Cu3PS3Se is a semiconductor. Its gap is about 2.06 eV.

Take the gap of Cu2O to be approximately 2.1 eV.

With a gap of around 0.9 eV, CuTlTe2 is a semiconductor.

CuNbN2 is a semiconductor with a gap of approximately 1.3 eV.